The band gap of CsHfCuS₃ is 1.7 eV.

Ag₂SrGeS₄ is a semiconductor with a band gap of approximately 1.73 eV.